Laboratory data

- FeSe2 (Pnnm, film): Limit of single-phase Co substitution for Fe in marcasite FeSe2 films selenized at 430 °C: Fe1-xCoxSe2 stays marcasite, its lattice constants growing with x, until the cubic pyrite phase starts to appear at x = 0.56: value (measured) 0.56 Co fraction x = Co/(Fe+Co)
- FeSe2 (Pnnm, film): Limit of single-phase Co substitution for Fe in marcasite FeSe2 films selenized at 350 °C: Fe1-xCoxSe2 stays marcasite, its lattice constants growing with x, until the cubic pyrite phase starts to appear at x = 0.62: value (measured) 0.62 Co fraction x = Co/(Fe+Co)